[measured] CsNdS2 (P63/mmc): unit cell = c = 16.04 Å
[measured] K3In0.98Ce0.02F6 (I4/m): unit cell = a = 12.51 Å, c = 17.69 Å